[experimental] GeO2 (P42/mnm): Critical temperature of the miscibility gap (unmixing into Ge-rich and Ti-rich rutile phases) of the GeO2-TiO2 solid solution at a pressure of 6.6 GPa, located near TiO2 mole fraction 0.57; above it Ge and Ti mix at all compositions: value = 1630 °C
[experimental] BaTiO3 (R3m): Relaxor (short-range polar order) transition temperature Tm, taken as the permittivity maximum at 1 kHz, of BaTiO3 with 10% Nb on the Ti site, compensated by Ti vacancies; it falls as Nb is added (-50 °C at 7% Nb): value = -130 °C
[experimental] VO2 (P42/mnm, film, 40 nm): Metal-insulator (rutile to V-V paired monoclinic) transition temperature of the pristine VO2 film before oxygen vacancies are introduced; the reference for VO2-δ with δ about 0.08 (about 30 °C): value = 67 °C
[experimental] KTaO3 (Pm-3m): Temperature of the orthorhombic-to-tetragonal transition between ferroelectric phases (12 K thermal hysteresis) in KTaO3 with 49% of the Ta replaced by Nb: value = 11 °C
[experimental] SiO2 (P6222, powder): Temperature of the displacive alpha-beta quartz transition under a pressure of 2.5 GPa, below which beta-quartz distorts to alpha-quartz. Pressure raises it from about 573 °C at ambient pressure, by about 233.5 °C/GPa on average between 0.5 and 2.5 GPa: value = 1162 °C
[experimental] BaTiO3 (R3m): Temperature of the transition from rhombohedral to orthorhombic ferroelectric order with 20% of the Ba replaced by Sr (-80 °C in pure BaTiO3): value = -90 °C
[experimental] RbP(HO2)2 (P21/m, powder): Temperature of the order-disorder (superprotonic) transition from monoclinic P21/m to cubic on heating, with all Rb replaced by Cs (end member CsH2PO4): value = 228 °C
[experimental] BaTiO3 (Pm-3m): Ferroelectric Curie temperature (cubic paraelectric to tetragonal ferroelectric) with 10% of the Ba in BaTiO3 replaced by Sr, down from 125 °C without Sr: value = 105 °C